Some typical values of the forbidden gap are 1.82 eV for Bi4O7, 4.3 eV for K3WO3F3, 2.6 eV for Si6O3H6 and 2.7 eV for Bi0.5Y0.5VO4.